Nb₂Sn₂O₇
Band gap: 2.3 eV

NbO₂
Band gap: 0.88 eV

DyNbO₄
Band gap: 4.93 eV

NbRu₃
Band gap: 0 eV

Nb₂B₅
Band gap: 0 eV

Pb₂Nb₂Se₄O₁₅
Band gap: 3.15 eV

Nb₈Cu₂O₂₁
Band gap: 1.65 eV

NbCu₃Se₄
Band gap: 2.14 eV

OsNb
Band gap: 0 eV

NbCl₅
Band gap: 2.7 eV